K2SnAs2S6
Gap: 1.89 eV

K3Sb (α)
Gap: 1.1 eV

KPb2Br5
Gap: 4.12 eV

K2PtI6
Gap: 1.36 eV